TiB2 (P6/mmm, 300 K) | lab-measured | elastic constant C13 95.25 GPa
CrB2 (P6/mmm, 300 K) | lab-measured | elastic constant C13 119.7 GPa
Re (P63/mmc, 300 K) | lab-measured | elastic constant C13 206 GPa
GaS (P63/mmc, 295 K) | lab-measured | elastic constant C13 15 GPa
Mn2SiO4 (Pnma, 295 K) | lab-measured | elastic constant C13 91.9 GPa
Sc (P63/mmc, 300 K) | lab-measured | elastic constant C13 29.5 GPa